CdLa₂O₂Se₂'s band gap is around 3.3 eV. Consider CdCr₂Se₄, which has a band gap of around 1.3 eV. BaCdGeSe₄ is a semiconductor whose band gap is approximately 1.77 eV. Consider Cd₄P₂Cl₃, which has a band gap of 2.21 eV. Another example is KCdCO₃F, with a band gap of 5.11 eV. The valence and conduction bands of CdSb are separated by 0.45 eV. With a band gap of about 1.57 eV, Cd0.9Zn0.1Te is a semiconductor. Ca0.999Eu0.001MgSi2O6 is known to have a band gap of about 7.9 eV. CaTl₃ is a metal (Eg = 0 eV). CaCuO₂ has a 1.5 eV band gap.